The gap of NaAsS₂ is approximately 2.23 eV. The gap of As₂O₃ is about 4.0 eV.